Pt0.5Ni0.5 has a forbidden gap of 0 eV. It is a metal. Barium nickel tungstate (Ba2NiWO6) is a wide-gap material whose forbidden gap is approximately 3.2 eV. La2NiO4 is a wide-gap material whose forbidden gap is approximately 4.0 eV. NiMn is a metal, with no forbidden gap. The forbidden gap of Ni3CuN is 0 eV, as it is metallic. CeAl4Ni is a metallic conductor, and has no forbidden gap. The forbidden gap of U6Ni is 0 eV, as it is metallic. Nickel disulfide has a forbidden gap of around 0.27 eV. For nickel monosilicide (NiSi), the forbidden gap is zero. E_g(neon) = 21.58 eV.